Measured properties

compound & method & positron lifetime in a vacancy [ps] \\
\hline
CdTe (F-43m, with the assignment to this vacancy being the paper's, on an electron-irradiated sample, for Cd) & experiment & 325 \\